Band gap
- Pu2C3: 0 eV
- Pu2TeO2: 0.65 eV
- PuPt2: 0 eV
- Rb4GeP4S12: 3.0 eV
- Rb2Hg3Sn2S8: 2.4 eV
- Rb3Sb: 1.0 eV